Table 8. Bandgap of some solids
Material	Eg (eV)
Cu3AsS4	1.24
arsenic (As)	0.3
YZnAsO	1.9
Ga0.25Al0.75As	2.0
As0.19P0.81	0.2
YbNi4As2	0
niobium monoarsenide	0
CaKFe4As4	0
aluminum arsenide	2.16
zinc arsenide	0.93